For AgBi₃S₅, Eg = 0.6 eV. For Bi₇O₅F₁₁, Eg = 4.05 eV.